Reported measurements

| formula | value [1e-5 per kg/cm2], measured |
|---|---|
| Li (Im-3m, polycrystal, 303 K): Fractional rise in the resistance of a polycrystalline Li wire per kg/cm2 of uniaxial tensile stress along the current, at 30 °C (positive: resistance increases under tension). It is the observed resistance, not corrected for the wire's change of length and section; the wire's Young's modulus was 5.0e4 kg/cm2 | 4.8 |